The accepted value for the gap of germanium diselenide (GeSe2) is 2.5 eV. Ca3Ge13Rh4 has no gap: it is a metal. Take the gap of Ag8GeTe6 to be about 0.43 eV. The gap in Cu2ZnSn0.5Ge0.5S4 amounts to 1.94 eV.